BaHgGeSe4
Forbidden gap: 2.49 eV

BaLa4Ti4O15
Forbidden gap: 3.85 eV